[experimental] Ba0.91Sr1.81Ca0.04Pb0.05Na0.02K0.01Mn2.04Si4.06O14 (C2, 295 K): unit cell = a = 14.6 Å, b = 7.759 Å
[experimental] C5H5N (Fdd2, 100 K): unit cell = a = 13.398 Å, b = 19.349 Å, c = 6.309 Å, 9.29 Å³ per atom
[experimental] C23H11F5O2S2 (P-1, 293 K): unit cell = 11.21 Å³ per atom
[experimental] DyAsTe (Pnma, 153 K): unit cell = a = 7.495 Å, b = 4.025 Å, c = 9.829 Å
[experimental] NaUO3 (Pnma, powder): unit cell = a = 5.905 Å, b = 8.278 Å, c = 5.774 Å
[experimental] PtCoO2 (R-3m, delafossite 3R, hexagonal setting, 300 K): unit cell = c = 17.808 Å
[experimental] Y0.64La0.36 (P63/mmc): unit cell = a = 3.686 Å, c = 5.819 Å
[experimental] Zr4Fe4Si7 (I4/mmm): unit cell = a = 13.056 Å, c = 5.09 Å, 14.46 Å³ per atom
[experimental] NaFeAs (P4/nmm): unit cell = c = 7.028 Å
[experimental] TmSeO3F (P21/c): unit cell = a = 6.534 Å, c = 7.121 Å
[experimental] Li2O (Fm-3m): unit cell = a = 4.606 Å
[experimental] FeH12C2N2Cl4 (P42/ncm, 109 K): unit cell = a = 7.151 Å, c = 19.009 Å, 11.57 Å³ per atom